Laboratory data

Q: What unit cell has been measured for MgSi2B12 (Pnma)?
A: a = 10.98 Å, b = 6.11 Å, c = 8.365 Å, 9.35 Å³ per atom.

Q: What unit cell has been measured for Mg2Pb (Fm-3m, 293 K)?
A: a = 6.815 Å, 26.38 Å³ per atom.

Task: give the experimental result for NbSe2Cl2 (P-1).
Answer: unit cell 23.68 Å³ per atom

Q: What unit cell has been measured for KMnTe2 (I-4m2)?
A: a = 4.511 Å, c = 14.909 Å.

Q: What unit cell has been measured for Sr5As3H (P63/mcm)?
A: a = 8.917 Å, c = 7.302 Å, 27.93 Å³ per atom.

Q: What unit cell has been measured for AlV1.92Mn0.08C (P63/mmc)?
A: a = 2.914 Å, c = 13.134 Å.

Q: What unit cell has been measured for TmFe4Si2 (P42/mnm, powder)?
A: c = 3.785 Å.

Q: What unit cell has been measured for UMnSe3 (Cmcm)?
A: a = 3.931 Å, b = 12.705 Å, c = 9.148 Å, 22.84 Å³ per atom.